Eg(CsYbZnS3) = 2.61 eV.

Cs2TiI6 has a 1.02 eV band gap.

It takes around 4.33 eV to lift an electron across the band gap of Cs3ZnI5.

The accepted value for the band gap of Cs3Sb0.96Bi1.04Cl9 is approximately 2.83 eV.

Cs2TiAg2S4 (Eg = 2.44 eV) is a semiconductor.

CsPbBr0.6Cl2.4's band gap is around 2.79 eV.